Sr2CuO3 ($E_g$ = 1.5 eV) is a semiconductor. RbHfCuS3 is a semiconductor. Its band gap is approximately 1.7 eV. The band gap in CaCuO2 amounts to 1.5 eV. With a band gap of 3.47 eV, Cu6Ge6O18 is a wide-gap material. Take the band gap of RbCu2VS4 to be about 1.45 eV. $E_g$(Cu2.95SbSe4) = 0.29 eV. MgCu2 has no band gap: it is a metal. BaCu2S2's band gap is 2.3 eV. The band gap in CuNbO3 (monoclinic) amounts to 2.0 eV. Cu6Ge6O24H12 has a 3.76 eV band gap.